Band gap
- TaIrSn: 2.4 eV
- Ba₅Ta₄O₁₅: 3.9 eV
- Li₂SrTa₂O₇: 3.9 eV
- Mn₄Ta₂O₉: 3.5 eV